For Ge7Ir3, the gap is zero.

IrTi is a metal ($E_g$ = 0 eV).

UPt4Ir is metallic, so its gap is 0 eV.

The valence and conduction bands of IrS2 are separated by 0.9 eV.

IrTe2 is a metal ($E_g$ = 0 eV).

Sr2IrO4 has a gap of about 0.62 eV.

What is the gap of Ir3Lu? It has none, as it is a metal.

For Pr3IrO7, the gap is 0.5 eV.

What is the gap of Eu2Ga3Ir? It has none, as it is a metal.

EuIr2 is a metal ($E_g$ = 0 eV).